ScCuS₂ has a 2.05 eV band gap. The valence and conduction bands of CuNbN₂ are separated by 1.3 eV. The valence and conduction bands of CuGaSSe are separated by 2.08 eV. CuSbPbS1.5Se1.5 has a 1.06 eV band gap. It takes approximately 2.2 eV to lift an electron across the band gap of Cu₂V₂O₇. The accepted value for the band gap of Sr₂ZnCu₂(SO)₂ is 2.7 eV.